formula & method & unit cell \\
\hline
Zr0.95Cd0.05O2 (P42/nmc, nanostructure, 295 K) & experiment & a = 3.6 Å, c = 5.19 Å \\
Er3InN (Pm-3m) & experiment & a = 4.74 Å, 21.3 Å³ per atom \\
K2NaGaP2 (Ibam) & experiment & a = 6.61 Å, b = 14.49 Å, c = 6.4 Å, 25.6 Å³ per atom \\
FePSe3 (R-3, powder, 15 K) & experiment & a = 6.26 Å \\
SnS (Pnma, film) & experiment & a = 11.19 Å, b = 3.99 Å, c = 4.3 Å \\
NaLi3(H2N)4 (I-4) & experiment & a = 5.07 Å, c = 11.48 Å \\
BaFeO2F (Pm-3m, powder, cubic perovskite, 4.2 K) & experiment & a = 4.04 Å \\
Ba3GaS4Br (Pnma, 153 K) & experiment & a = 12.31 Å, b = 9.49 Å, c = 8.49 Å, 27.6 Å³ per atom \\
EuAg4Sb2 (R-3m) & experiment & a = 4.72 Å \\
DyB2Ru3 (P6/mmm) & experiment & a = 5.49 Å, c = 3.01 Å, 13.1 Å³ per atom \\
NdMn2O5 (Pbam) & experiment & a = 7.5 Å, b = 8.62 Å, c = 5.7 Å, 11.5 Å³ per atom \\
BaCoS2 (Cmme) & experiment & a = 6.44 Å, b = 6.49 Å, c = 8.94 Å, 23.4 Å³ per atom \\
PbWO4 (P21/c) & experiment & b = 4.98 Å \\
GaS (P63/mmc, 2H hexagonal (beta)) & experiment & a = 3.59 Å, c = 15.5 Å \\
Ba2Bi2O5 (P21/c, powder) & experiment & a = 7.34 Å, b = 7.58 Å, c = 6.07 Å \\
LaGaO3 (Pnma, 295 K) & experiment & c = 5.52 Å \\